The bandgap of NiNb₃S₆ is 0 eV, as it is metallic. Nb₂Sn₂O₇ has a 2.3 eV bandgap.